The energy gap is 1.59 eV for Cu₂GeS₃ and 0.28 eV for Pb0.94Ge0.06Se.